Experimental results

C4HClN2S2 (P21/c, 5-layer polytype) by measurement -> highest zone-centre phonon 3077 cm⁻¹
C10H9BrFe (P21/c, powder, 295 K) by measurement -> highest zone-centre phonon 3110 cm⁻¹
NaCr(SiO3)2 (C2/c, powder, 295 K) by measurement -> highest zone-centre phonon 1055 cm⁻¹
Li2O (Fm-3m, powder, antifluorite) by measurement -> highest zone-centre phonon 520 cm⁻¹
SrO (Fm-3m) by measurement -> highest zone-centre phonon 227 cm⁻¹
Cs2PtCl6 (Fm-3m) by measurement -> highest zone-centre phonon 338.9 cm⁻¹
CsYbSe2 (P63/mmc, 293 K) by measurement -> highest zone-centre phonon 169 cm⁻¹
CaV2O5 (Pmmn) by measurement -> highest zone-centre phonon 956 cm⁻¹
ZrV2O7 (Pa-3, powder, 295 K) by measurement -> highest zone-centre phonon 1023 cm⁻¹
Pb0.5Sn0.5Te (Fm-3m, cubic rocksalt, 300 K) by measurement -> highest zone-centre phonon 41.13 cm⁻¹
K2NaGa0.99Cr0.01F6 (Fm-3m, 295 K) by measurement -> highest zone-centre phonon 553 cm⁻¹
HgS (P3121) by measurement -> highest zone-centre phonon 342 cm⁻¹
RbAl(NH2)4 (P4/n) by measurement -> highest zone-centre phonon 3400 cm⁻¹